| formula | unit cell, experimental |
|---|---|
| Fe1.3Al0.5Ga0.2 (Pm-3m, 295 K) | a = 2.9 Å |
| C8H5N4NaO4 (P-1, 296 K) | 11.84 Å³ per atom |
| AlTlO2 (R-3m) | a = 5.431 Å, c = 14 Å, 14.90 Å³ per atom |
| TmNiSb (F-43m, half-Heusler (MgAgAs-type)) | a = 6.241 Å |
| NdFePO (P4/nmm, powder) | a = 3.9 Å, c = 8.302 Å |
| Ta2VSn (Pm-3n) | a = 5.174 Å |
| Ba0.6Sr0.4MoO4 (I41/a) | a = 5.5 Å |
| YCo2 (Fd-3m) | a = 7.215 Å, 15.65 Å³ per atom |
| Rb2AgAu3I8 (C2/c) | 36.73 Å³ per atom |
| YbMnSb2 (P4/nmm, tetragonal layered pnictide) | a = 4.31 Å, c = 10.85 Å |
| Na2AlNiF7 (Imma, powder) | a = 7.07 Å, b = 10.04 Å, c = 7.31 Å |
| Ba0.5La0.5CoO3 (Pm-3m) | a = 3.886 Å |
| Fe5SiB2 (I4/mcm, powder, tetragonal Cr5B3 type, 20 K) | a = 5.541 Å, c = 10.339 Å |
| Ce2NCl3 (Ibam, 293 K) | a = 6.89 Å, b = 13.602 Å, c = 6.14 Å, 23.98 Å³ per atom |
| Zn0.89Al0.11O (P63mc) | a = 3.244 Å, c = 5.19 Å |
| NaC (Immm) | a = 4.189 Å, b = 5.386 Å, c = 6.401 Å, 18.05 Å³ per atom |